Bandgap
- BaSn2S5: 2.35 eV
- copper magnesium tin sulfide: 1.6 eV
- CsSnIBr2: 1.65 eV
- Tl2SnTe5: 0.25 eV
- AlSnBO4: 3.73 eV
- tin diselenide: 1.0 eV
- NbSn2: 0 eV
- Pd2SnTm: 0 eV
- EuCu2SnSe4: 1.55 eV
- Ag2HgSnS4: 1.38 eV